Rb₂HC₃N₃O₃ exhibits a band gap of 4.96 eV. Another example is lead germanate (Pb₅Ge₃O₁₁), with a band gap of around 3.2 eV.